{"formula": "InP (F-43m, 77 K): Initial slope dEg/dx of the band gap of InP(1-x)As(x) at the InP end at 77 K, the linear term of a quadratic fit for As fraction x from 0 to 0.67. Negative means the gap narrows as As replaces P", "source": "experimental", "value [eV per unit As fraction]": -1.073}